formula	isomer shift (experimental) [mm/s]
FeS (P4/nmm, against α-iron, at 293 K, by Mössbauer spectroscopy, on a filtered precipitate, for Fe)	0.37
EuF2 (Fm-3m, against EuF₃, by Mössbauer spectroscopy, for Eu)	-13.58
FeSb2 (Pnnm, relative to α-iron at room temperature, at 295 K, by Mössbauer spectroscopy, on single crystals, for Fe)	0.449
FeHO2 (Cmc21, against α-iron, at 294 K, by Mössbauer spectroscopy, on a powder, for Fe)	0.367
FeSn2 (I4/mcm, against BaSnO₃, at room temperature, by Mössbauer spectroscopy, on a powder, for Sn)	2.18